Laboratory data

Q: What elastic constant C33 has been measured for C (P63/mmc)?
A: 36.5 GPa.

Task: give the experimental result for MnF2 (P42/mnm, 295 K).
Answer: elastic constant C33 165.3 GPa

Q: What elastic constant C33 has been measured for AlN (P63mc, film, wurtzite)?
A: 395 GPa.

Q: What elastic constant C33 has been measured for MgSiO3 (R-3)?
A: 368 GPa.

Task: give the experimental result for GaN0.99O0.01 (P63mc, doped, wurtzite).
Answer: elastic constant C33 392 GPa

Q: What elastic constant C33 has been measured for Al0.7Sc0.3N (P63mc)?
A: 247 GPa.

Q: What elastic constant C33 has been measured for NaAl(SiO3)2 (C2/c)?
A: 282 GPa.

Task: give the experimental result for CsNiCl3 (P63/mmc, 295 K).
Answer: elastic constant C33 56.2 GPa

Task: give the experimental result for HgBr (I4/mmm).
Answer: elastic constant C33 88.9 GPa

Task: give the experimental result for Mg0.056Hf0.056Al0.888N (P63mc, wurtzite, 300 K).
Answer: elastic constant C33 337.2 GPa

Task: give the experimental result for ZnWO4 (P2/c).
Answer: elastic constant C33 288 GPa

Q: What elastic constant C33 has been measured for LaAlO3 (R-3c)?
A: 411 GPa.

Task: give the experimental result for GeO2 (P3121).
Answer: elastic constant C33 118 GPa

Task: give the experimental result for Zr (P63/mmc).
Answer: elastic constant C33 166 GPa

Q: What elastic constant C33 has been measured for Tl (P63/mmc, 300 K)?
A: 52.8 GPa.

Q: What elastic constant C33 has been measured for Er (P63/mmc, 295 K)?
A: 84.7 GPa.